The energy gap is 2.57 eV for CuLa₃GeS₇ and 0 eV for GePdYb.